Bi2Rb is a metal (Eg = 0 eV). The conduction band of RbPb2Br5 lies around 3.51 eV above its valence band. Rubidium fluoride (RbF)'s energy gap is 10.3 eV. Rubidium has no energy gap: it is a metal. For RbCu2VS4, the energy gap is 1.45 eV. Plutonium sesquicarbide is a metallic conductor, and has no energy gap.